Gadolinium titanate (Gd₂Ti₂O₇) has a 3.5 eV bandgap.

What is the bandgap of samarium dititanate? It is 3.5 eV.

The bandgap of Ti₄MnBi₂ is 0 eV, as it is metallic.

Consider Cs₂TiBr₂I₄, which has a bandgap of around 1.04 eV.